RbH has a wider gap (4.91 eV) than SiH0.8O0.1Cl0.1 (2.53 eV).